The conduction band of Ba₂Cd(BO₂)₆ lies about 4.59 eV above its valence band.

What is the forbidden gap of Cd₃In₂Te₆? It is approximately 1.16 eV.

What is the forbidden gap of Rb₂CdP₂Se₆? It is approximately 2.58 eV.

The forbidden gap of Cd0.2945Hg0.7055Te is 0.22 eV.

$E_g$(CdLa₂O₂Se₂) = 3.3 eV.

$E_g$(Cd0.89Mn0.11Te) = 1.75 eV.

The accepted value for the forbidden gap of CdHgC₄(SN)₄ is about 3.27 eV.

What is the forbidden gap of cadmium metal? It has none, as it is a metal.

Cd0.9716Zn0.0284Te is a semiconductor whose forbidden gap is 1.53 eV.

CdDy₂S₄ is a semiconductor with a forbidden gap of about 2.5 eV.